InSb₂Se₄Br
Band gap: 1.35 eV

caesium silver antimony bromide (Cs₂AgSbBr₆)
Band gap: 1.64 eV

NdOs₄Sb₁₂
Band gap: 0 eV

chromium antimony trisulfide
Band gap: 0.9 eV